It takes 2.0 eV to lift an electron across the bandgap of SiB₃. HfSi₂ is a metallic conductor, and has no bandgap. Sr₃SiO is a semiconductor with a bandgap of 0.84 eV. FeSi is characterized by a bandgap of around 0.06 eV.